Reported measurements

composition	value (experimental) [dimensionless (per unit strain)]
SiO2 (P3121): Photoelastic coefficient p33 of alpha-quartz: change of the inverse optical (electronic) permittivity along c per unit tensile strain along c, other strains zero. Positive means tension along c lowers the permittivity. Under biaxial (0001) strain it enters only through the relaxation of c	0.1